Experimental results

In (I4/mmm): Formation enthalpy of a single vacancy in indium metal (energy cost to create one vacancy, positive; uncertainty 0.03 eV) | lab-measured | value 0.54 eV
SnS2 (P-3m1, CdI2-type layered, 300 K): bowing of direct excitonic transition energy across SnS2-xSex | lab-measured | value 0.68 eV
GaSe (P-6m2, 5 K): Approximate low-energy end of the broad sub-gap photoluminescence band (about 1.65 to 1.9 eV) that appears at 5 K when GaSe is doped with Fe (1 at.% in the melt) and is absent in undoped GaSe, whose free exciton emits at about 2.1 eV. It is a photon energy, attributed to excitons bound at Fe-related defects; whether Fe is substitutional or between the layers was not determined | lab-measured | value 1.65 eV
GaSe (P63/mmc): Photon energy of the higher of two sub-gap absorption features attributed to boron impurity states (probably acceptor level to conduction band) in GaSe with nominally 0.3% of the Ga (not Se) replaced by B | lab-measured | value 1.35 eV
KBiS2 (R-3m, powder, 295 K): Band gap of KBiS2 with K and Bi ordered in alternate layers (beta phase, R-3m). Ordering widens the gap, from 1.23 eV in the cation-disordered rock-salt phase to this value | lab-measured | value 1.55 eV
ZnTe (F-43m, film, 500 nm): Optical band gap of a ZnTe film doped with As to 1.11e18 holes per cm3 (total As content not reported); this is the gap itself, slightly lower than the 2.23 eV of the undoped film grown the same way | lab-measured | value 2.2 eV
GaN (P63mc, 4.2 K): Photon energy of the photoluminescence line assigned to an exciton bound to Na in Na-implanted, annealed GaN at 4.2 K (the free exciton is at 3.4744 eV in the same work; dilute Na, lattice site not determined) | lab-measured | value 3.4527 eV
GaCuSe2 (I-42d, film, 77 K): Bowing of the band-edge (A exciton) energy of CuAl(x)Ga(1-x)Se2 at 77 K for x = 0 to 1, as the coefficient c in E = 2.713x + 1.698(1-x) + c x(1-x) eV; negative means the gap lies below the straight line between CuGaSe2 and CuAlSe2 | lab-measured | value -0.26 eV
NiO (R-3m, film): Approximate energy, relative to the Fermi level (negative is below), of the occupied N 2p band that appears at the top of the NiO valence band when 12% of the O is replaced by N (faint at 6%) | lab-measured | value -0.75 eV
NaNbO3 (R3c, nanostructure): Indirect band gap of cubic Pm-3m NaNbO3, kept at room temperature as nanocrystals (absolute value; orthorhombic Pbcm NaNbO3 gave 3.45 eV in the same work, and R3c was not measured) | lab-measured | value 3.29 eV
PbClF (P4/nmm): Formation enthalpy of one set of Schottky defects in PbFCl (one Pb, one F and one Cl vacancy together; positive means energy is needed), from ionic conductivity perpendicular to the c axis; uncertainty 0.48 eV | lab-measured | value 2.67 eV
GaP (P63mc, nanostructure, 295 K): Room-temperature photoluminescence peak energy (an absolute energy, not a shift) of a wurtzite GaAs/GaP axial superlattice in a nanowire, with 100 periods of nominally 3 nm GaAs and 3 nm GaP. Its interfaces are (0001), not (11-20). The peak lies below the weak GaP-related emission at about 2.1 eV, and is tentatively assigned to the superlattice's type-I transition | lab-measured | value 1.66 eV
TiO2 (P42/mnm, powder): Approximate height of the filled Rh 4d in-gap states above the TiO2 valence band (positive is into the gap), in rutile with 1 to 9% of Ti replaced by Rh | lab-measured | value 1 eV
GaP (F-43m): Ionization energy of the deep acceptor formed by Co on a Ga site in GaP (neutral to singly negative), measured upward from the valence-band top, at about 1e17 Co atoms per cm3 | lab-measured | value 0.41 eV
VO2 (C2/m): Optical energy gap (±0.1 eV) of VO2 in the M2 phase (C2/m; not VO2(B)). It is nearly the same as earlier measurements on the M1 phase (P21/c), so going from M2 to M1 changes the gap by no resolvable amount. The value is the M2 gap itself, not a difference | lab-measured | value 0.6 eV
LaB6 (Pm-3m, (110) face): Work function of the (110) face of a thick LaB6 single crystal, from the Richardson plot of a hot thermionic cathode (not a room-temperature value) | lab-measured | value 2.68 eV